Table 2. Band gap of some solids
Material	E_g (eV)
CdSc2S4	2.3
Li4GeS4	4.13
As4S4	2.5
SrGa2S4	4.4
Tl4Sn5S12	1.51
ZnGa6Pb5S15	2.32
TmMo6S8	0
HgBi2S4	1.41
Sb2S3	1.7
Cs2HgSn3S8	2.72